The band gap of Bi2Te1.584S1.416 is 0.2 eV. E_g(CuInTe2) = 0.95 eV.